Band gap
- SnS1.7Se0.3: 1.87 eV
- Ga4SnS7: 3.1 eV
- RbZnAgS2: 2.05 eV
- Cu0.665Ga0.635Ge0.36S2: 2.28 eV
- HgGaInS4: 2.41 eV
- Cu2ZnSn0.5Ge0.5S4: 1.94 eV
- La5Ti2AgS5O7: 2.2 eV
- Cu3TaS4: 2.75 eV
- KFeS2: 0.35 eV
- YS: 0 eV